UIr₂Si₂ is a metallic conductor, and has no band gap.

Bi₂Ir has no band gap: it is a metal.

Nb0.6Ir0.4 is metallic, so its band gap is 0 eV.

CeIr₅ is a metallic conductor, and has no band gap.

BaIrO₃'s band gap is approximately 0.15 eV.

LaIrGe₃ is a metal, with no band gap.

IrAs₂ is a semiconductor whose band gap is 1.0 eV.

Li₂IrO₃ has a 0.34 eV band gap.

Ir₂Y has no band gap: it is a metal.

Ir₄Lu₅Si₁₀ is a metal (E_g = 0 eV).